Tm(IO3)3's energy gap is around 4.1 eV.

$E_g$(TmNiSb) = 0.26 eV.

Thulium sesquisulfide has a 2.43 eV energy gap.

Thulium nickel borocarbide is a metallic conductor, and has no energy gap.

What is the energy gap of TmIn3? It has none, as it is a metal.

Another example is thulium monotelluride (TmTe), with an energy gap of approximately 0.3 eV.

What is the energy gap of PbTl2? It has none, as it is a metal.

With an energy gap of 2.68 eV, thallium(I) bromide (TlBr) is a semiconductor.

CsTl0.84Cl3 has a 2.5 eV energy gap.

How wide is the energy gap in Tl2SiSe3? It's about 2.1 eV.